The band gap is 4.9 eV for Cs₂NaInCl₆, 2.02 eV for BaCu₃InS₄, 0 eV for Sn₄Ir, 0 eV for IrZn₂, 0 eV for Ir₃Th₇, 0 eV for Ca₃Ir₄Ge₄, 0 eV for Ge₅Ir₃La₂, 0 eV for CeIrGe₃, 0 eV for La₃Ir₄Sn₁₃ and 0.7 eV for Ba₈Al₂IrO₁₄.